Band gap
- Hg3Mg5: 0 eV
- Hg2Cl2: 3.5 eV
- HgSn: 0 eV
- HgCl2: 4.4 eV
- BaHgSe2: 1.56 eV
- Tl2Hg3S4: 2.05 eV